| Compound | E_g (eV) |
|---|---|
| InSb2S4Cl | 1.8 |
| Na2CuSbS3 | 1.8 |
| Li2MnSn3S8 | 1.28 |
| iridium disulphide | 0.9 |
| SnS1.76Se0.24 | 1.95 |
| NbS2Cl2 | 1.89 |
| Ba2Hf0.96Zr1.04S6 | 1.92 |
| Cu1.10Ga1.09Ge0.91S4 | 2.49 |
| zinc disulfide | 2.7 |
| LaFS0.11Se0.89 | 2.23 |